Li2CO3
Band gap: 7.5 eV

La2C3
Band gap: 0 eV

LuCoC2
Band gap: 0 eV

YNiBC
Band gap: 0 eV

C3H7NO2S
Band gap: 4.68 eV

SnC2(SN)2
Band gap: 3.37 eV

C26H16
Band gap: 1.4 eV

C18H10Cl2O2S2
Band gap: 2.08 eV

Nb2SnC
Band gap: 0 eV

CH6BF4N3
Band gap: 6.42 eV